Reported measurements

According to lab measurements, Hg0.815Cd0.185Se (F-43m) has a highest zone-centre phonon of 179.6 cm⁻¹.
According to lab measurements, LuVO4 (I41/a) has a highest zone-centre phonon of 830 cm⁻¹.
According to lab measurements, Na5Y(WO4)4 (I41/a, powder) has a highest zone-centre phonon of 935 cm⁻¹.
In the laboratory, AgInTe2 (I-42d) shows a highest zone-centre phonon of 168 cm⁻¹.
In the laboratory, As (R-3m) shows a highest zone-centre phonon of 255.7 cm⁻¹.
According to lab measurements, YTaO4 (C2/c, powder) has a highest zone-centre phonon of 825 cm⁻¹.
In the laboratory, KN3 (I4/mcm, powder) shows a highest zone-centre phonon of 2030 cm⁻¹.
In the laboratory, LiH (Fm-3m) shows a highest zone-centre phonon of 592 cm⁻¹.
In the laboratory, GdAsO4 (I41/amd) shows a highest zone-centre phonon of 887 cm⁻¹.
In the laboratory, VS2 (P-3m1, powder, 5 K) shows a highest zone-centre phonon of 390 cm⁻¹.
In the laboratory, CuO (C2/c, film, monoclinic (tenorite), 300 K) shows a highest zone-centre phonon of 630 cm⁻¹.
According to lab measurements, TbPO4 (I41/amd, 295 K) has a highest zone-centre phonon of 1048 cm⁻¹.
According to lab measurements, GaS (P63/mmc, hexagonal layered, 300 K) has a highest zone-centre phonon of 360 cm⁻¹.
In the laboratory, Ga3SbP2 (F-43m) shows a highest zone-centre phonon of 335 cm⁻¹.
In the laboratory, Mn2Ga2S5 (P-3m1) shows a highest zone-centre phonon of 432 cm⁻¹.
According to lab measurements, Al2ZnO4 (Fd-3m) has a highest zone-centre phonon of 758 cm⁻¹.
In the laboratory, Co0.4Zn0.6Fe2O4 (Fd-3m) shows a highest zone-centre phonon of 682 cm⁻¹.
In the laboratory, Ba2MgWO6 (Fm-3m, 300 K) shows a highest zone-centre phonon of 807 cm⁻¹.
According to lab measurements, InP (F-43m, at room temperature, by Raman scattering, on a single crystal) has a highest zone-centre phonon of 304 cm⁻¹.
In the laboratory, CuCrO2 (R-3m, film, rhombohedral delafossite, 300 K) shows a highest zone-centre phonon of 733 cm⁻¹.
In the laboratory, MoO3 (Pnma, alpha, orthorhombic layered, 300 K) shows a highest zone-centre phonon of 992 cm⁻¹.
According to lab measurements, WCl6 (R-3, powder, 295 K) has a highest zone-centre phonon of 409 cm⁻¹.
In the laboratory, ZnSe (F-43m, film, 80 K) shows a highest zone-centre phonon of 208 cm⁻¹.
In the laboratory, Cs2PdCl6 (Fm-3m, powder) shows a highest zone-centre phonon of 338 cm⁻¹.